Pt3Te4 is a metallic conductor, and has no band gap. CePt2Sn2 is a metallic conductor, and has no band gap. The conduction band of YPtSb lies about 0.16 eV above its valence band. The band gap of LaPt is 0 eV, as it is metallic.